Consider Pb2GeSe4, which has a band gap of approximately 1.42 eV.

Consider PbTe0.55Se0.35S0.1, which has a band gap of 0.32 eV.